| Material | $E_g$ (eV) |
|---|---|
| Li2BaGeS4 | 3.66 |
| Li2Co(WO4)2 | 2.96 |
| Cu3LiSn2O6 | 2.2 |
| lithium carbonate | 7.5 |
| Li2Cd3(SeO3)4 | 4.88 |
| Li2BaSnSe4 | 2.18 |